[lab-measured] KNO3 (Pnma): elastic constant C33 = 29.89 GPa
[lab-measured] Dy (P63/mmc, 295 K): elastic constant C33 = 78.6 GPa
[lab-measured] Te (P3121): elastic constant C33 = 72 GPa
[lab-measured] AgGaSe2 (I-42d): elastic constant C33 = 70.7 GPa
[lab-measured] InI (Cmcm): elastic constant C33 = 25.3 GPa
[lab-measured] GaPO4 (P3121): elastic constant C33 = 103.9 GPa
[lab-measured] SiO2 (P3121, alpha-quartz (trigonal, point group 32), 296.15 K): elastic constant C33 = 105.8 GPa
[lab-measured] BN (P63/mmc, hexagonal layered): elastic constant C33 = 27.6 GPa